| Crystal | Eg (eV) |
|---|---|
| holmium ferrite (HoFeO3) | 2.07 |
| strontium oxide (SrO) | 5.8 |
| beryllium aluminum silicate | 8.9 |
| CsNdTa2O7 | 4.4 |
| ScV0.5P0.5O4 | 3.46 |
| barium yttrium tantalate (Ba2YTaO6) | 4.6 |
| bismuth cobaltate | 1.7 |
| strontium pyroniobate (Sr2Nb2O7) | 3.9 |
| ytterbium manganite (YbMnO3) | 1.35 |
| Bi2O3 (α) | 2.85 |